| Crystal | Energy gap (eV) |
|---|---|
| MoP | 0 |
| SrSnP | 0 |